Bandgap
- C8H22N2O20: 4.01 eV
- BaHfN2: 2.17 eV
- Th3N4: 1.7 eV
- Li0.9Zn0.1Ge1.9Ga0.1N3: 3.72 eV